{"formula": "Ge(BiTe2)2 (R-3m): Approximate share of the central Ge sublayer's sites occupied by Bi (Bi-on-Ge antisites) in melt-grown GeBi2Te4, accompanied by Ge on the Bi sites; 0 would be the ordered crystal", "source": "measured", "value [% of Ge sites]": 54}